For Ga, the band gap is zero.

GaSe is known to have a band gap of 2.05 eV.

With a band gap of approximately 0.4 eV, Ga0.6In0.4Sb is a narrow-gap material.

UNi2Ga has a band gap of 0 eV. It is a metal.

How wide is the band gap in CoGa2O4? It's about 3.55 eV.

What is the band gap of Na2Ga2GeS6? It is around 3.29 eV.